Table 7. Band gap of some solids
Material	$E_g$ (eV)
Cd₁₂Ge₁₇B₈O₅₈	4.27
Mn₃TeO₆	2.6
MgWO₄	4.06
CuNb₂O₆	1.9